The valence and conduction bands of distrontium divanadate (Sr₂V₂O₇) are separated by 2.97 eV. SrFe₄Sb₁₂ is a metallic conductor, and has no band gap. Sr₂CaWO₆ has a band gap of approximately 3.6 eV. For Sr(ZnGe)₂, the band gap is zero. It takes around 2.08 eV to lift an electron across the band gap of Ag₂SrSiS₄. Sr₂Cu(ClO)₂'s band gap is about 2.0 eV. Another example is SrP₂, with a band gap of around 1.3 eV. Sr₂ZnCu₂(SO)₂ possesses a band gap of around 2.7 eV. Sr(ZnN)₂ has a 1.6 eV band gap. Consider strontium orthovanadate (Sr₃V₂O₈), which has a band gap of around 3.75 eV.